BaMn2As2 exhibits a band gap of approximately 0.86 eV. Ca5MnPb3 is metallic, so its band gap is 0 eV. What is the band gap of IrMn3? It has none, as it is a metal. What is the band gap of MnGa4? It has none, as it is a metal. Mn15Si26 (Eg = 0.7 eV) is a semiconductor. The band gap is 2.52 eV in Zn0.25Mn0.75Ga2Se4, against 1.21 eV in Cu2.05Mn0.98Sn0.99Se4. The band gap of MnPt is 0 eV, as it is metallic. The band gap of Mn(SbO2)2 is 2.65 eV. For MnPSe3, the band gap is 2.27 eV.